For ZrNiSn, the band gap is 0.46 eV. For Zr₂Al, the band gap is zero. ZrN is a metal (E_g = 0 eV). What is the band gap of ZrW₂O₈? It is approximately 4.0 eV.